Some typical values of the band gap are 3.3 eV for Ba2ZrTiO6, 4.54 eV for RbNdTa2O7, 4.4 eV for lead carbonate, 2.94 eV for calcium plumbate (Ca2PbO4), 3.65 eV for Pb4(BO3)2SO4, 1.0 eV for MgCu2O3, 3.5 eV for CsZr0.5W1.5O6, 0 eV for BaPb0.75Bi0.25O3, 9.0 eV for Al2O3 (sapphire) and 3.5 eV for SrBiClO2.